Table 1. Band gap of some solids
Material	E_g (eV)
SrSiN2	4.2
Sr(ZnN)2	1.6
LuN	1.6
Li0.8Zn0.2Ge1.8Ga0.2N3	3.54